The valence and conduction bands of BiB2O4(OH) are separated by 4.28 eV. Li2Nd2Ti3O10's band gap is approximately 3.65 eV. For Ba2Mn2Sb2O, the band gap is 0.59 eV. Take the band gap of Ca2GeGa2S6O to be 3.15 eV.